| formula | unit cell, experimental |
|---|---|
| HoH3 (P-3c1) | a = 6.308 Å, c = 6.56 Å, 9.42 Å³ per atom |
| As2Pd (Pa-3) | a = 5.982 Å, 17.84 Å³ per atom |
| RbHfF5 (P21/c) | 14.90 Å³ per atom |
| Ba2NiMoO6 (Fm-3m, powder, 295 K) | a = 8.041 Å |
| YGeAu (P63mc) | a = 4.41 Å, c = 7.309 Å, 20.52 Å³ per atom |
| Ce4Se3O4 (Amm2) | a = 8.514 Å |
| Fe1.86Ni0.87Pd0.27P (I-4, 295 K) | a = 9.12 Å, c = 4.489 Å |
| Co3Sn1.6In0.4S2 (R-3m, 298 K) | a = 5.35 Å, c = 13.293 Å |